Mg(ScSe₂)₂ exhibits a band gap of approximately 2.3 eV.

In₂Se₃ (R3m) has a wider band gap (1.35 eV) than MnSb₂Se₄ (0.31 eV).

Ga0.4In1.6Se3 exhibits a band gap of 2.04 eV.

CuGaS0.5Se1.5 possesses a band gap of approximately 1.87 eV.

The band gap of Rb₃Cu₈Se₆ is 0 eV, as it is metallic.